By experiment, one obtains for Tb8CrTe13Cl (Cmc21, 153 K) a unit cell of a = 4.17 Å, b = 26.35 Å, c = 23.61 Å, 28.2 Å³ per atom. By experiment, one obtains for V3Pd (Pm-3n) a unit cell of a = 4.82 Å, 14.0 Å³ per atom. Measurements on TlPAuSe3 (C2/m, 175 K) yield a unit cell of 25.8 Å³ per atom. By experiment, one obtains for Li2BaPb (Pmmn, 295 K) a unit cell of a = 7.17 Å, b = 4.97 Å, c = 6.45 Å. Measurements on Dy2Ni2In (Cmmm, polycrystal, 295 K) yield a unit cell of a = 3.9 Å, b = 14.14 Å, c = 3.66 Å. Measurements on K2NaV5H10O19 (P-1, 298 K) yield a unit cell of 11.3 Å³ per atom. Measurements on Nd0.9Gd0.1AlO3 (R-3c, 295 K) yield a unit cell of a = 5.32 Å, c = 12.9 Å. Measurements on H11AuC6S3Cl2 (P212121, 173 K) yield a unit cell of a = 8.44 Å, b = 9.09 Å, c = 14.96 Å, 12.5 Å³ per atom.